molybdenum diboride
Band gap: 0 eV

BaZnBO3F
Band gap: 5.56 eV

LTB
Band gap: 10.1 eV

La3Ni2B2N3
Band gap: 0 eV